Laboratory data

formula, source, value [I atoms per Mo6Te8-xIx formula unit]
"Te4Mo3 (R-3, powder): Solubility limit of iodine replacing tellurium in Mo6Te8-xIx, as the largest x (I atoms per Mo6 cluster). The lattice constants stop changing beyond it, which is taken to show that iodine fills only the two Te sites on the threefold axis", measured, 2